Table 2. Bandgap of some solids
Material	E_g (eV)
Nb₂AsC	0
Nb₂Se₃	0
NdSe	0
NdAl₄Ge₂Au	0
Nd₂Se₃	1.6
NdInO₃	4.13
Nd₄(GeS₄)₃	2.62
NdVO₄ (zircon)	3.72
NdO	0
NdNiO₃	0.2